The valence and conduction bands of thallium monochloride are separated by approximately 3.2 eV.

SrLa₄Ti₄O₁₅ exhibits a band gap of 3.82 eV.

The band gap of TiOsP is 0 eV, as it is metallic.

How wide is the band gap in dizinc titanate (Zn₂TiO₄)? It's approximately 3.44 eV.